## LiF (Fm-3m, 298 K): relative change of the thermal conductivity per GPa of pressure (positive for a rise), near ambient pressure, from measurements up to 1 GPa at about 298 K
Experimental results
value: 12 %/GPa

## KBr (Fm-3m, polycrystal, 298 K): relative change of the thermal conductivity per GPa of pressure (positive for a rise), near ambient pressure, from measurements up to 1.7 GPa at about 298 K
Experimental results
value: 58 %/GPa

## RbF (Fm-3m, 298 K): relative change of the thermal conductivity per GPa of pressure (positive for a rise), near ambient pressure, from measurements up to 2 GPa at about 298 K
Experimental results
value: 34.4 %/GPa